Table 4. Forbidden gap of some solids
Material	Eg (eV)
BiPt	0
Cs3(Sb0.43Bi0.57)2Br9	2.11